formula, source, value [eV]
"Cu (Fm-3m): Formation energy of a single Cu vacancy in pure fcc copper, from thermal-equilibrium vacancies (positive = costs energy; uncertainty 0.02 eV)", experimental, 1.29
"GaN (P63mc, film): Acceptor level (0/-) of dilute Cd on the Ga site in wurtzite GaN, as its height above the valence band maximum", experimental, 0.55
"Ba5Nb4O15 (P-3m1, polycrystal, 89% dense): Activation energy of grain-interior ionic conduction in wet air (350-550 degC) with a nominal 1.0 mol% Zr substituted for Nb; lower than the 0.77 eV of the undoped ceramic", experimental, 0.6
"PbSe (Fm-3m, film, 77 K): Dilatation deformation potential Dd of the L-point band gap (conduction minus valence band) under biaxial (111) strain, per unit strain. The gap of the [111] valley shifts by Dd*(2*e_inplane + e_normal) + Du*e_normal, tensile strain positive; positive Dd means the gap widens as the volume grows", experimental, 5.33
"CeO2 (Fm-3m, film, (111) face, 10 K): Energy of the empty Ce 4f band's peak above the Fermi level at the bare (111) surface of a stoichiometric CeO2 film five O-Ce-O trilayers thick, in which the O 2p valence-band onset lies 2.5 eV below the Fermi level (peak position, not band edge)", experimental, 2.3
"InSb (F-43m): Bowing parameter c of the direct (Gamma) band gap of AlxIn1-xSb at room temperature, in Eg(x) = (1-x)Eg(InSb) + x Eg(AlSb) - c x(1-x); positive c means the gap lies below the linear interpolation", experimental, 0.43
"CdTe (F-43m, nanostructure): Fundamental band gap of CdTe in the wurtzite structure instead of zinc blende, at room temperature (the gap itself, not a difference)", experimental, 1.562
"AgBr (Fm-3m): Formation energy of one silver Frenkel pair in AgBr (a separated Ag vacancy plus Ag interstitial), as compiled by Friauf in 1962; positive means it costs energy", experimental, 1.27